Cu9Al4 is a metal, with no energy gap.

What is the energy gap of ytterbium trialuminide? It has none, as it is a metal.

CePd5Al2 has an energy gap of 0 eV. It is a metal.

The energy gap of FeGa2.634Al0.366 is approximately 0.4 eV.

AgTe4Au is metallic, so its energy gap is 0 eV.

Disilver telluride (Ag2Te)'s energy gap is 0.06 eV.

The conduction band of silver sulfate lies about 3.86 eV above its valence band.

The conduction band of silver gallium telluride lies about 1.32 eV above its valence band.

Silver indium oxide is characterized by an energy gap of approximately 1.92 eV.

The energy gap of AgRhO2 is about 1.7 eV.